For Cr2B5, the band gap is zero. Cr2B is a metallic conductor, and has no band gap.